Table 1. Energy gap of some solids
Material	Eg (eV)
InCuSeS	1.2
PbTe0.65Se0.35	0.3
silicon(IV) selenide (SiSe₂)	2.4
ZnSe0.5Te0.5	2.3